WC is a metal (Eg = 0 eV).

H4Pb3C4Br4O4 is a wide-gap material with a band gap of 3.71 eV.